Reported measurements

Cs2NaFeCl6 (Fm-3m, roughly, at room temperature, by optical absorption and photoluminescence, on a single crystal) by measurement -> optical gap 2.1 eV
Bi1.98Ca0.02Se3 (R-3m, onset of interband absorption in infrared transmittance, 295 K) by measurement -> optical gap 0.2 eV
Cd0.988Bi0.012O (Fm-3m, film, optical absorption) by measurement -> optical gap 2.1 eV
CdO (Fm-3m, film, UV/VIS spectrophotometry) by measurement -> optical gap 2.6 eV
Sn3Se5S (P-3m1, piezoreflectance, 300 K) by measurement -> optical gap 1.4 eV
In1.88W0.12O3 (Ia-3, film, UV-visible transmission) by measurement -> optical gap 3.6 eV
In2O3 (R-3c, powder, rhombohedral (corundum-type), from the matched diffraction card and hexagonal indexing, UV-visible absorption) by measurement -> optical gap 3.1 eV
SnS0.8Se1.2 (P-3m1, piezoreflectance, 300 K) by measurement -> optical gap 1.5 eV
ZnMoO4 (P-1, roughly, as the cut-off of a 2 mm thickness, at an unstated temperature, by optical transmission, on a single crystal) by measurement -> optical gap 4.0 eV
Cd0.97Ni0.03O (Fm-3m, film, UV-visible absorption) by measurement -> optical gap 2.5 eV
SiP2 (Pbam, optical absorption, 300 K) by measurement -> optical gap 1.9 eV
Y2O3 (Ia-3, film, optical transmission and reflection) by measurement -> optical gap 5.9 eV
MnFe2O4 (Fd-3m, nanostructure, 6 nm, diffuse reflectance) by measurement -> optical gap 1.5 eV
YbCeS3 (Pnma, roughly, at an unstated temperature, by diffuse reflectance) by measurement -> optical gap 1.3 eV
WS1.12Se1.00 (P-6m2, 1 layer, A exciton absorption peak) by measurement -> optical gap 1.8 eV
Zn0.97Zr0.03O (P63mc, nanostructure, UV-Vis) by measurement -> optical gap 3.4 eV